Table 8. Band gap of some solids
Material	Eg (eV)
SrPbO3	1.76
Ba0.6Sr0.4TiO3	3.1
Sr2SiS4	4.35
SrPt2	0
SrGa2Te4	0.93
Sr3.00N0.97O0.050Bi1.060	0.89